Table 1. Band gap of some solids
Material	E_g (eV)
CsCdCeSe3	2.4
SnS0.34Se1.66	1.41